Take the energy gap of BaPd(IO₃)₄ to be 1.97 eV.

With an energy gap of 1.47 eV, CsNiI₃ is a semiconductor.

Take the energy gap of antimony telluroiodide (SbTeI) to be 1.28 eV.

The valence and conduction bands of silver periodate (AgIO₄) are separated by 1.69 eV.